ZrIr2
Gap: 0 eV

IrSb2
Gap: 0.98 eV

LaIrP
Gap: 0 eV

Ir2Y3
Gap: 0 eV